NaOsO₃ has a 0.1 eV forbidden gap. What is the forbidden gap of PbTa₄O₁₁? It is about 3.8 eV. CuScO₂ is characterized by a forbidden gap of approximately 3.5 eV. The accepted value for the forbidden gap of CsLi0.2W1.8O6 is 3.5 eV. For EuCu₃Fe₄O₁₂, E_g = 0.12 eV. FeCr₂O₄ is known to have a forbidden gap of about 2.5 eV.